uranium dodecaboride
Band gap: 0 eV

molybdenum nickel boride (Mo₂NiB₂)
Band gap: 0 eV

BMo₂
Band gap: 0 eV

holmium hexaboride
Band gap: 0 eV